formula	unit cell (experimental)
Gd11Ni4In9 (Cmmm, polycrystal)	a = 14.48 Å
CoTa1.8Nb0.2O6 (P42/mnm)	a = 4.737 Å, c = 9.171 Å